Vanadium oxymonochloride possesses a band gap of 2.0 eV. For PdRhO2, the band gap is zero. The accepted value for the band gap of gallium iodate (Ga(IO3)3) is 3.94 eV. Niobium(II) oxide (NbO) has no band gap: it is a metal. Lithium platinate has a 2.3 eV band gap. Iron orthoniobate (FeNbO4) is a semiconductor with a band gap of 2.05 eV. Consider lithium bismuthate, which has a band gap of 1.63 eV. The band gap in Zn0.4Mg0.6WO4 amounts to 4.76 eV. Si6O3H6 has a 2.6 eV band gap. The band gap in CsAl0.33W1.67O6 amounts to 3.5 eV.